Gap
- AsSBr: 2.5 eV
- As0.41P0.59: 0.19 eV
- Cs3BAs2: 1.8 eV
- CdAs2: 1.0 eV
- CoAs2: 0.35 eV
- CdSnAs2: 0.26 eV
- As: 0.3 eV
- As0.7P0.3: 0.28 eV
- K3Ta2AsS11: 2.21 eV
- SrCu2As2: 0 eV